compound	value (measured) [eV]
PbS (Fm-3m, polycrystal, 77 K): Depth of the Tl resonant acceptor level below the valence-band top (positive = inside the valence band) in Tl-doped PbS at 77 K, from the saturation of the Hall hole concentration at 5e19 cm-3	0.15
ZnO (P63mc, nanostructure, 295 K): Effective hydrostatic deformation potential dEg/dlnV of the direct band gap of wurtzite ZnO nanowires (uncertainty 0.15 eV); negative means the gap widens as the volume shrinks	-3.97
GaSb (F-43m, film): bowing parameter of the direct gap over the whole GaSb–GaP alloy range (positive: the gap lies below the linear interpolation)	3.11
PbS (Fm-3m, film): Highest optical gap reached in solution-grown f.c.c. Pb1-xHgxS films with up to about 33 at.% Hg. It belongs to the variant described as PbS alloyed with alpha-HgS, whose gap and lattice parameter both rise as Hg content rises (the gap itself, not a shift)	1.2
TiO2 (I41/amd, film): Red shift of the optical absorption edge of anatase TiO2 after implanting 1e17 N ions/cm2 (70 keV, about 128 nm deep) and annealing, relative to the undoped film; positive means the edge moves to lower energy	0.12
ZnTe (F-43m): Energy of the localized level of Se on the Te site above the ambient-pressure valence band maximum of ZnTe, from one band-anticrossing fit to the measured pressure dependence of the gaps of ZnTe0.96Se0.04 and Mg0.1Zn0.9Te0.92Se0.08	2.9
LiCSN (Pnma, polycrystal): Formation enthalpy of one Schottky pair (a Li vacancy plus a vacancy of the whole SCN anion) in anhydrous LiSCN, from ionic conductivity in the dilute intrinsic regime; positive means energy is needed to form the pair; uncertainty ±0.3 eV	0.6
Si (Fd-3m, film): Band gap of a strain-symmetrized Si4/Ge4 superlattice (4 planes of Si then 4 of Ge, n = 4); the gap falls as n rises from 4 to 6	0.88